## NaBr (Fm-3m, 298.15 K)
Experimental results
standard entropy: 86.8 J/(mol K)

## Cu2Cl2O (Fddd, 298 K)
Experimental results
standard entropy: 154.3 J/(mol K)

## RbCl (Fm-3m, 298.15 K)
Experimental results
standard entropy: 95.9 J/(mol K)

## PbCl2 (Pnma, 298.15 K)
Experimental results
standard entropy: 136 J/(mol K)

## CaAlSiO4F (C2/c, 298.15 K)
Experimental results
standard entropy: 115.4 J/(mol K)

## Pd4S (P-421c, 298.15 K)
Experimental results
standard entropy: 180.7 J/(mol K)

## H4NClO4 (Pnma, powder, 298.15 K)
Experimental results
standard entropy: 184.2 J/(mol K)

## Sr2SiO4 (P21/c, 298.15 K)
Experimental results
standard entropy: 153.1 J/(mol K)